Bandgap
- Rb2PdC2: 2.77 eV
- RbCu2VS4: 1.45 eV